C16H22Cl6F2N2Sn has a bandgap of 4.24 eV. The valence and conduction bands of Na2H3C3N3O4 are separated by 5.06 eV.